Experimental results

- NaH2C4SO4F9 (P2/c, 173 K): unit cell (lab-measured) 12.56 Å³ per atom
- LaAu2Ge2 (I4/mmm, powder, ThCr2Si2-type tetragonal, 300 K): unit cell (lab-measured) a = 4.422 Å, c = 10.45 Å
- Ba3Nb2ZnO9 (P-3m1): unit cell (lab-measured) a = 5.782 Å, c = 7.097 Å
- KC4O2N11H2 (C2/c, 298 K): unit cell (lab-measured) 13.85 Å³ per atom
- Al3Ti (I4/mmm): unit cell (lab-measured) a = 3.854 Å, c = 8.584 Å
- RbBa2P5O15 (Pc, 173 K): unit cell (lab-measured) 14.94 Å³ per atom
- CsCoF3 (R-3m): unit cell (lab-measured) a = 6.194 Å, c = 22.61 Å, 16.69 Å³ per atom
- Na3CoN6O12 (R-3m): unit cell (lab-measured) a = 7.81 Å, c = 14.887 Å, 11.92 Å³ per atom
- H4C5S2N2O3 (P-1, 293 K): unit cell (lab-measured) 11.38 Å³ per atom
- MnSi6Pb8O21 (R-3c): unit cell (lab-measured) a = 9.821 Å, c = 38.38 Å, 14.84 Å³ per atom
- Yb3ScAl12 (Pm-3m): unit cell (lab-measured) a = 4.169 Å
- NdPdCd (P-62m, powder): unit cell (lab-measured) a = 7.648 Å, c = 4.013 Å
- Sr0.5Ba0.5Nb2O6 (P4bm, powder, tetragonal tungsten bronze): unit cell (lab-measured) a = 12.48 Å, c = 3.96 Å
- K4I2O9 (P63/mmc): unit cell (lab-measured) a = 6.21 Å, c = 15.36 Å, 17.10 Å³ per atom
- CoBi2SO7 (Pbcm): unit cell (lab-measured) a = 7.123 Å, b = 15.762 Å, c = 5.416 Å, 13.82 Å³ per atom
- Ba6Pr3I19 (C2/c): unit cell (lab-measured) 40.64 Å³ per atom